Eg(Ce4Se3O4) = 1.69 eV.

CeTi2O6 has a band gap of approximately 2.7 eV.

Ba3SiO is a semiconductor with a band gap of 0.62 eV.

Sc2O3's band gap is about 6.0 eV.

With a band gap of around 3.71 eV, BaBiClO2 is a wide-gap material.

With a band gap of 4.25 eV, Pb2MoO5 is a wide-gap material.